Forbidden gap
- Li6PS5Cl: 3.88 eV
- Cu1.85Zn0.66Cd0.44SnS4.1: 1.41 eV
- AgIn5S8: 1.8 eV
- RuS1.90: 1.25 eV
- Li2PbGeS4: 2.41 eV
- K2Zn3S4: 3.7 eV
- LaMo6S8: 0 eV
- Cu2WS4: 2.1 eV
- Cu2FeSnS4: 1.5 eV
- P2Pd3S8: 2.12 eV